How wide is the band gap in BiS2? It's 1.1 eV.

The accepted value for the band gap of RuS2 is 1.3 eV.

GaNb4S8 is a narrow-gap material with a band gap of 0.13 eV.

Cu0.735Ga0.71Ge0.285S2 possesses a band gap of 2.11 eV.

BaTiS3 is known to have a band gap of 0.3 eV.

The band gap in Ba2ZnS3 amounts to 3.18 eV.

For Cu0.645Ga0.615Ge0.38S2, the band gap is about 2.28 eV.

The conduction band of Bi2OS2 lies 0.99 eV above its valence band.

Cu3YS3 is a semiconductor whose band gap is approximately 1.78 eV.

Another example is LaErS3, with a band gap of 1.6 eV.